Measured properties

composition	unit cell (measured)
Gd3CoGe2 (Pnma, polycrystal)	a = 11.585 Å, b = 4.191 Å, c = 11.209 Å
H10C5N2Cl2 (Pnma, 173 K)	a = 12.203 Å, b = 8.517 Å, c = 7.388 Å, 10.10 Å³ per atom
AgInP2Se6 (P-31c, powder)	a = 6.483 Å, c = 13.33 Å
Ni9Te5Pb6O30 (P6322)	a = 10.258 Å, c = 13.554 Å, 12.35 Å³ per atom